For Ba₂ThCu₂S₅, $E_g$ = 1.86 eV. The valence and conduction bands of copper iron sulfide (CuFeS₂) are separated by 0.53 eV. CuAl has no band gap: it is a metal. With a band gap of 3.5 eV, CuYO₂ is a wide-gap material. The accepted value for the band gap of Cu0.88Ga0.815Ge0.17S2 is 2.15 eV. YbAgCu₄ is metallic, so its band gap is 0 eV. The band gap of Cu₃AsS₄ (1.24 eV) is narrower than that of copper(I) oxide (2.1 eV). For Cu(NCS)₂, $E_g$ = 1.3 eV. CuInGeSe₄ is a semiconductor whose band gap is approximately 1.26 eV.